Table 1. Band gap of some solids
Material	$E_g$ (eV)
LaBS3	3.18
Ni3B	0
SrB4O7	10.33
BS	3.1
K3Ta3B2O12	4.0
UB12	0